The accepted value for the energy gap of CsPbBr0.9Cl2.1 is about 2.72 eV.

Tl2TeBr6 has an energy gap of 2.06 eV.

InBr is a semiconductor whose energy gap is about 2.13 eV.

CuSe3Br is characterized by an energy gap of around 2.0 eV.